## KRb2FeF6 (Fm-3m, 293 K)
Lab-measured results
unit cell: a = 8.869 Å, 17.44 Å³ per atom

## C4H4O3N2 (P21/c, 150 K)
Lab-measured results
unit cell: 10.14 Å³ per atom

## SrHCl (P4/nmm, powder)
Lab-measured results
unit cell: a = 4.105 Å

## C5H5AlBr3N (P21/c, 123 K)
Lab-measured results
unit cell: a = 6.664 Å, b = 16.114 Å

## PdH18C6P2O6Cl2 (Cc, 125 K)
Lab-measured results
unit cell: 10.82 Å³ per atom

## Nb5Ga4 (P63/mcm)
Lab-measured results
unit cell: a = 7.962 Å, c = 5.441 Å, 16.60 Å³ per atom

## BaTiO3 (R3m)
Lab-measured results
unit cell: a = 5.654 Å, c = 6.953 Å, 12.83 Å³ per atom

## Pb0.951Cd0.049Te (Fm-3m)
Lab-measured results
unit cell: a = 6.443 Å